The bandgap of Sr₂GaO₃CuS is around 2.43 eV. The valence and conduction bands of Sr₂TiO₄ are separated by 3.52 eV. The bandgap in SrIn₂O₄ amounts to 3.6 eV. Another example is SrTiO₃, with a bandgap of 3.2 eV. Take the bandgap of Sr₂MgWO₆ to be 3.6 eV. The bandgap in SrSn0.8Al0.2O3 amounts to 4.0 eV.